La3GaS5O (Eg = 2.3 eV) is a semiconductor. BaCeCuS3 has a 1.8 eV bandgap.